composition, source, unit cell
TiS2 (P-3m1), measured, "a = 3.412 Å, c = 5.695 Å, 19.14 Å³ per atom"
SmPO4 (P21/c), measured, b = 6.888 Å